Bandgap
- EuCdGeSe4: 2.25 eV
- Pb0.9Cd0.1I2: 2.4 eV
- cadmium tellurite (CdTeO3): 3.9 eV
- Cd0.95Mn0.05Te: 1.66 eV